Ba2FeBiS5
Bandgap: 1.28 eV

Mn0.5Cd0.5S
Bandgap: 2.24 eV

zinc monosulfide (ZnS)
Bandgap: 3.67 eV

C20H6F12N2S2
Bandgap: 2.91 eV

stannic sulfide
Bandgap: 2.2 eV

BaGa2SiS6
Bandgap: 3.75 eV